Hg₃Te₂Br₂
Band gap: 2.7 eV

Nb₃Te
Band gap: 0 eV

MnZnTe₂
Band gap: 2.0 eV

ZnGaTe₂
Band gap: 1.2 eV

CdSe0.4Te0.6
Band gap: 1.4 eV

Hg₃In₂Te₆
Band gap: 0.72 eV